compound	elastic constant C11 (experimental) [GPa]
GaP (F-43m)	140